Measured properties

Q: What refractive index has been measured for ScBO3 (R-3c, at 589 nm, least principal value)?
A: 1.78.

Task: give the experimental result for RbCoF3 (Pm-3m, powder, at 589 nm).
Answer: refractive index 1.504

Task: give the experimental result for WSe2 (P63/mmc, at 1550 nm, in the basal plane).
Answer: refractive index 3.99

Task: give the experimental result for Ba2SiO4 (Pnma, at 589 nm, least principal value).
Answer: refractive index 1.81

Q: What refractive index has been measured for K2TiF6 (P-3m1, powder, at 589 nm, in the basal plane)?
A: 1.476.

Task: give the experimental result for CaMgSiO4 (Pnma, at 589 nm, middle principal value).
Answer: refractive index 1.649

Q: What refractive index has been measured for KH2PO4 (I-42d, at 1045 nm, along c)?
A: 1.4601.

Q: What refractive index has been measured for Zn0.986Te0.755Sb0.259 (F-43m, film)?
A: 3.06.

Task: give the experimental result for LiInS2 (Pna21, at 532 nm, greatest principal value, 293 K).
Answer: refractive index 2.2991

Task: give the experimental result for CaCO3 (R-3c, at 643 nm, in the basal plane, 291 K).
Answer: refractive index 1.655

Q: What refractive index has been measured for AlPO4 (P3121, at 589 nm, along c)?
A: 1.532.

Task: give the experimental result for Rb2Ca2S3O12 (P213, powder, at 589 nm).
Answer: refractive index 1.52

Task: give the experimental result for SrLaGaO4 (I4/mmm, at 488 nm, along c).
Answer: refractive index 2.053

Task: give the experimental result for Sr0.191Ca0.809SiO3 (C2/c, at 656 nm, least principal value).
Answer: refractive index 1.604

Q: What refractive index has been measured for AgNO3 (Pbca, powder, at 589 nm, least principal value)?
A: 1.731.

Task: give the experimental result for ZnSO4 (Pnma, at 589 nm, middle principal value).
Answer: refractive index 1.669